Rh7B3 is metallic, so its band gap is 0 eV.

U2SnRh2 has a band gap of 0 eV. It is a metal.